| Compound | $E_g$ (eV) |
|---|---|
| Cs2SnI2Cl2 | 2.62 |
| Na3Sn2ClF6 | 3.88 |
| mercuric chloride | 4.4 |
| Cs4Cd(BiCl6)2 | 3.2 |
| Hg3Se2Cl2 | 3.2 |
| ferric oxychloride (FeOCl) | 1.9 |